Reported measurements

| composition | highest zone-centre phonon [cm⁻¹], experimental |
|---|---|
| Co2MnGa (Fm-3m, film) | 260 |
| Tm2O3 (Ia-3, powder) | 604 |
| SiH0.8O0.1Cl0.1 (P-3m1) | 2130 |
| ZnTe (F-43m) | 177 |
| BiVO4 (I41/amd, film, tetragonal zircon) | 856 |
| KCl (Fm-3m) | 145 |
| GeSe (P63mc, gamma, hexagonal layered) | 269 |
| TaS2 (P63/mmc, 2H, 300 K) | 404 |
| BaFe2Se3 (Pnma, 300 K) | 290 |
| LiAg3(IrO3)2 (C2/m, powder) | 701 |
| ErVO4 (I41/amd) | 890 |
| La2CrO6 (C2/c, powder) | 921 |